Take the energy gap of Li2GeTeO6 to be around 4.65 eV.

Hg2Nb2O7 is known to have an energy gap of around 1.8 eV.

Ceria (CeO2) ($E_g$ = 3.2 eV) is a wide-gap material.

Disodium molybdate's energy gap is about 4.57 eV.

The energy gap of Sn3PO4F3 is 4.31 eV.

Bi3SbO7 is a semiconductor. Its energy gap is around 2.71 eV.

Bi12O15Cl6 has an energy gap of 2.54 eV.

The accepted value for the energy gap of EuCu3Fe4O12 is around 0.12 eV.

It takes 5.2 eV to lift an electron across the energy gap of CsSc(SeO3)2.

What is the energy gap of Sb2PbO6? It is about 3.54 eV.